Some typical values of the forbidden gap are 2.82 eV for Ce₃Br(SiS₄)₂, 2.1 eV for Ce₂TeO₂, 0 eV for Ce₃In, 0 eV for CeAlPd, 1.8 eV for cerium orthovanadate (CeVO₄), 4.74 eV for samarium oxide chloride (SmOCl), 2.67 eV for Cs3Bi2Br6.75Cl2.25, 3.4 eV for Sb₄Cl₂O₅, 3.88 eV for CsPb2Cl0.93Br4.07 and 3.22 eV for bismuth chloride oxide.